RhY3 has a band gap of 0 eV. It is a metal.

Pb3Y has a band gap of 0 eV. It is a metal.

YCo2 has a band gap of 0 eV. It is a metal.

The band gap of Y2C2Cl2 is 0 eV, as it is metallic.

Bi2YO4Cl and BiYWO6 have band gaps of 2.5 and 2.71 eV, respectively.

The band gap of Y3Ir is 0 eV, as it is metallic.

Y2S3 is a semiconductor. Its band gap is 2.58 eV.

Y2C has no band gap: it is a metal.

The valence and conduction bands of MgY6Si2S14 are separated by approximately 2.26 eV.